The conduction band of Ga2Se0.3Te2.7 lies 1.15 eV above its valence band. What is the band gap of Rh2Te? It has none, as it is a metal. How wide is the band gap in Ag2GeTe3? It's 0.25 eV. For AuTeI, E_g = 0.9 eV.